Measured properties

formula & method & value [nm] \\
\hline
AgBr (Fm-3m): Wavelength of the sub-band-gap excitation resonance of sulfide-doped AgBr at low temperature that preferentially excites the 596 nm emission of sulfur-bound triplet excitons & experiment & 496 \\
TiAl (P4/mmm): Basal edge a of the four-atom face-centred L1_0 cell (sqrt(2) times the primitive a) of TiAl with 13.7 at.% Zr and 48.6 at.% Al; Zr-free TiAl has 0.4000 nm & experiment & 0.40852 \\